Experimental results

[experimental] BaO2 (I4/mmm, powder, 295 K): Lattice constant a of tetragonal BaO2 under a pressure of 6.8 GPa (3.8118 Å at ambient pressure in the same work): value = 3.7524 A
[experimental] Ca3WO6 (P21/c, powder): Room-temperature lattice constant c in the non-standard P21/n cell (beta = 89.916 degrees) with one third of the Ca in Ca3WO6 replaced by Mg (ordered Ca2MgWO6): value = 7.7224 A
[experimental] CdO (Fm-3m, powder, 295 K): Second-neighbour Cd-Ca distance in CdO with 10% of the Cd replaced by Ca, at room temperature (the Cd-Cd distance in the same sample is 3.324 A): value = 3.336 A
[experimental] GaSb (F-43m, film): Ga-As nearest-neighbour bond length in single-phase GaSb0.5As0.5 (half of the Sb replaced by As), stretched from 2.447 A in pure GaAs: value = 2.469 A
[experimental] RbTaO3 (Amm2, powder, 300 K): Lattice constant a of the cubic Pm-3m perovskite phase at 300 K: value = 4.0411 A
[experimental] CdO (Fm-3m, powder, 295 K): Increase in the second-neighbour Cd-cation distance from pure CdO (3.3292 A) to CdO with 90% of the Cd replaced by Ca, at room temperature; positive means longer: value = 0.06 A
[experimental] N2 (Pa-3, 19.6 K): Cubic lattice constant of solid α-N2 (four molecules per cell) compressed to 3785 atm (0.384 GPa) at 19.6 K: value = 5.433 A
[experimental] Si (Fd-3m, film): Nearest-neighbour Bi-Si bond length around substitutional Bi in silicon (uncertainty 0.02 A, coordination number 4.4), for 1/8 monolayer of Bi buried in epitaxial Si: value = 2.63 A
[experimental] GaCuS2 (I-42d): Lattice constant a at the upper end of the range reported for the chalcopyrite CuGaS2-PbGa2S4 solid solution (Pb2+ replacing Cu+, one Pb for two Cu), up from 5.349 A in pure CuGaS2. The solution extends to 7 mol% PbGa2S4 at room temperature; the source gives only the range of a, not a value for each composition: value = 5.362 A
[experimental] CdS (P63mc, powder): Cubic lattice constant of CdS in the zinc-blende form (uncertainty 0.03 A), against a = 4.1186 A and c = 6.6847 A for the wurtzite form in the same work: value = 5.8196 A
[experimental] CaO (Fm-3m, powder, 295 K): Cd-O nearest-neighbour bond length in rock-salt CaO with 10% of the Ca replaced by Cd, at room temperature: value = 2.386 A
[experimental] Sb2Se3 (Pnma, powder, 300 K): Site-averaged Sb1-(Se/S)2 bond length in the SbX3 pyramid with one third of the Se replaced by S (Sb2Se2S), shortened from 2.697 Å in pure Sb2Se3: value = 2.617 A
[experimental] Bi2Pt (Pa-3, powder, 293 K): Lattice constant a (hexagonal axes) of the trigonal P31m polymorph of PtBi2, as against a = 6.702 A for the cubic Pa-3 form: value = 6.5731 A
[experimental] NiO (R-3m, film): Cubic rock-salt lattice constant of a NiO film with 15% Fe in place of Ni, unchanged from 4.172 A undoped: value = 4.172 A
[experimental] CoSi (P213, film): Spacing between successive Co-Si double layers along [111] in CoSi grown in the metastable CsCl-type (B2) structure instead of the usual P213 (B20) one, from STM step heights on an ultrathin epitaxial film (an absolute spacing, not a change; uncertainty ±0.3 Å): value = 1.5 A
[experimental] Pd (Fm-3m, nanostructure): Nearest-neighbour Pd-Fe bond length in fcc Pd nanoparticles with 25 at.% Fe in solid solution; shorter than the Pd-Pd distance of 2.76 A in the same sample and in Fe-free Pd particles: value = 2.62 A
[experimental] BeO (P63mc, powder, 2373 K): Lattice constant c of the tetragonal P42/mnm (beta) phase that wurtzite BeO turns into on heating, measured at 2100 °C (four BeO per cell; includes thermal expansion): value = 2.74 A
[experimental] KrF2 (P42/mnm, 148 K): Kr-F bond length in KrF2 in its low-temperature I4/mmm form (alpha-KrF2) instead of P42/mnm, at -125 degC: value = 1.894 A
[experimental] YGaO3 (P63cm, 100 K): Apical (Ga,Mn)-O2 bond length, averaged over Ga and Mn, with half of the Ga replaced by Mn (YGa0.5Mn0.5O3) at 100 K; the Ga-O2 bond quoted for pure YGaO3 at 293 K is 1.8416 A: value = 1.903 A
[experimental] Cr2CuSe4 (Fd-3m, 293 K): Octahedral (Cr,Ti)-Se bond length, averaged over the Cr and Ti that share the site, in CuCr1.3Ti0.7Se4 (35% of Cr replaced by Ti): value = 2.539 A
[experimental] BaSO4 (Pnma): Surface relaxation: approximate size (no sign) of the displacement of surface Ba ions from their bulk positions at the (001) and (210) cleavage faces (Pnma axes) of a bulk barite crystal, measured in contact with water at 25 C, not bare: value = 0.07 A
[experimental] GaAs (F-43m, film): Ga-As nearest-neighbour bond length in GaAs with half of the As replaced by Sb (single-phase GaAs0.5Sb0.5), stretched from 2.447 A in pure GaAs: value = 2.469 A
[experimental] UNi5 (F-43m): Nearest U-U distance (a/sqrt2) when all the Ni is replaced by Cu, in the isostructural end member UCu5 of the UNi5-xCux series; it is up from 4.796 A in unsubstituted UNi5: value = 4.973 A
[experimental] La(CoP)2 (I4/mmm, powder, 20 K): Lattice constant c of LaCo2P2 in the ferromagnetic state at 20 K, the smallest value seen on cooling (an absolute length, not a change); below the Curie temperature of 132 K the cell contracts along c and expands in the ab plane: value = 10.998 A